The band gap of CuNbN₂ is around 1.3 eV. FeNb₄Se₈ has a band gap of 0 eV. It is a metal. Nb₆Sn₅ is a metallic conductor, and has no band gap. MgNb₂O₆ is a wide-gap material. Its band gap is around 4.2 eV. Take the band gap of GaNb₄S₈ to be around 0.13 eV. Take the band gap of YNbO₄ to be approximately 4.4 eV.